| Material | Band-gap energy (eV) |
|---|---|
| Ag2Ta4O11 | 3.9 |
| Ca0.999Eu0.001MgSi2O6 | 7.9 |
| dibismuth trimolybdenum dodecaoxide | 2.88 |
| CdLa2O2Se2 | 3.3 |